HoNiSb (Eg = 0.15 eV) is a narrow-gap material. The accepted value for the bandgap of La2MnNiO6 is 1.4 eV.